PbS0.5Se0.5 has a band gap of approximately 0.33 eV.

UPb₃ is a metal (Eg = 0 eV).

Pb0.6Ge0.4Se is a narrow-gap material. Its band gap is 0.4 eV.

Pb₉Sb₈S₂₁ exhibits a band gap of around 1.5 eV.

What is the band gap of Pb₃Zr₅? It has none, as it is a metal.

PbGa₄S₇ exhibits a band gap of 3.08 eV.